With an energy gap of about 1.72 eV, silver antimony disulfide (AgSbS2) is a semiconductor. Ba2AlSbS5 has a wider energy gap (2.57 eV) than diantimony tritelluride (0.3 eV). Another example is HoNi0.92Sb, with an energy gap of about 0.15 eV.